SrLa2Ti3O10
Band gap: 3.14 eV

LaS3Y
Band gap: 2.0 eV

lanthanum disilicide (LaSi2)
Band gap: 0 eV

La3Pt4
Band gap: 0 eV

La4Re6O19
Band gap: 0 eV

lanthanum diiodide
Band gap: 0 eV